Band gap
- Y₂Mo₄O₁₅: 3.5 eV
- Y₂Cl₃: 1.14 eV